OsB2 (Pmmn, McMillan) | experimental | electron–phonon coupling constant 0.5
V3Ga0.5Sn0.5 (Pm-3n, McMillan) | experimental | electron–phonon coupling constant 0.62
LaSn3 (Pm-3m, McMillan) | experimental | electron–phonon coupling constant 0.8
TaPbSe2 (P-6m2, McMillan) | experimental | electron–phonon coupling constant 0.74
Bi2PdPt (P63/mmc, hexagonal NiAs type, Pd and Pt randomly sharing one site, McMillan) | experimental | electron–phonon coupling constant 0.64
Ta0.4Hf0.6 (Im-3m, McMillan) | experimental | electron–phonon coupling constant 0.843
Ti0.8Ta0.2Se2 (P-3m1, McMillan) | experimental | electron–phonon coupling constant 0.61
LiPd2Ge (Fm-3m, ceramic, Heusler L21, McMillan) | experimental | electron–phonon coupling constant 0.53
CeIr3 (R-3m, polycrystal, McMillan) | experimental | electron–phonon coupling constant 0.65
Mo2C (Pbcn, polycrystal, McMillan) | experimental | electron–phonon coupling constant 0.51
CuS2 (Pa-3, McMillan) | experimental | electron–phonon coupling constant 0.47
Ti4Co2O (Fd-3m, eta-carbide (filled Ti2Ni type), McMillan) | experimental | electron–phonon coupling constant 0.51
Sn (I41/amd, tunnelling) | experimental | electron–phonon coupling constant 0.72
TaSe1.65Te0.35 (R3m, 3-layer polytype, McMillan) | experimental | electron–phonon coupling constant 0.64
La3Al (Pm-3m, McMillan) | experimental | electron–phonon coupling constant 0.88
BaSn5 (P6/mmm, McMillan) | experimental | electron–phonon coupling constant 0.77
LaInPd (P-62m, polycrystal, McMillan) | experimental | electron–phonon coupling constant 0.48
LaIr3 (R-3m, McMillan) | experimental | electron–phonon coupling constant 0.57
NbSe2 (P63/mmc, by McMillan's formula from the critical temperature) | experimental | electron–phonon coupling constant 0.79
Ta0.3Hf0.7 (Im-3m, McMillan) | experimental | electron–phonon coupling constant 0.79
Al (Fm-3m, McMillan) | experimental | electron–phonon coupling constant 0.38
TaS2 (P63/mmc, McMillan) | experimental | electron–phonon coupling constant 0.49
Ta0.24V0.76 (Im-3m, McMillan) | experimental | electron–phonon coupling constant 0.583
Ta0.1Mo0.9B2 (P6/mmm, McMillan) | experimental | electron–phonon coupling constant 0.437
Nb3Sn (Pm-3n, tunnelling) | experimental | electron–phonon coupling constant 1.57
SrPd2P2 (I4/mmm, McMillan) | experimental | electron–phonon coupling constant 0.42
SnAs (Fm-3m, NaCl-type (rock salt), McMillan) | experimental | electron–phonon coupling constant 0.7
TaSe2 (P63/mmc, McMillan) | experimental | electron–phonon coupling constant 0.397
V3Ga (Pm-3n, McMillan) | experimental | electron–phonon coupling constant 0.91
LuPd2Sn (Fm-3m, polycrystal, McMillan) | experimental | electron–phonon coupling constant 0.58
Ta0.9V0.1 (Im-3m, McMillan) | experimental | electron–phonon coupling constant 0.612
LiPd2Ge (Fm-3m, polycrystal, McMillan) | experimental | electron–phonon coupling constant 0.56